SrNb₂V₂O₁₁ is a semiconductor with an energy gap of 2.01 eV. For zirconium silicate, the energy gap is about 6.5 eV. Silicon(IV) oxide (SiO₂) is an insulator with an energy gap of around 9.0 eV. The accepted value for the energy gap of Cu₆Si₆O₂₄H₁₂ is 3.8 eV. Sr₄V₂(Se₂O₇)₃ has an energy gap of 2.66 eV. The energy gap is 6.97 eV in Ba₂Mg(BO₂)₆, against 1.0 eV in MgCu₂O₃. With an energy gap of around 4.75 eV, Rb₂Cd(SeO₃)₂ is a wide-gap material. The energy gap in dilithium oxide amounts to approximately 8.0 eV. Cadmium pyrotantalate (Cd₂Ta₂O₇) possesses an energy gap of approximately 3.35 eV.